Band gap
- Li₆PS₅Cl: 3.88 eV
- AgBi(PS₃)₂: 1.7 eV
- MgGeP₂: 2.0 eV
- Zn₃(PS₄)₂: 3.3 eV
- SrPd₂P₂: 0 eV
- PdPAs: 0.45 eV
- Cs₂SnP₂Se₆: 2.06 eV
- CuGe₂P₃: 0.9 eV
- Ag1.5Cu1.5PS4: 2.37 eV
- ScP: 1.1 eV